Cd3As1.32P0.68 possesses a bandgap of 0.23 eV. For NiAs, the bandgap is zero. What is the bandgap of IrAsSb? It is 0.4 eV. Na0.2K0.8AsSe2 is a semiconductor. Its bandgap is approximately 2.07 eV. Consider RbEuAsS₃, which has a bandgap of around 2.0 eV. As₃Pd₅ has a bandgap of 0 eV. It is a metal. AsRh has a bandgap of 0 eV. It is a metal. In0.7Ga0.3As is known to have a bandgap of about 0.58 eV. The bandgap of RuAs₂ (0.8 eV) is narrower than that of As₂O₃ (4.0 eV).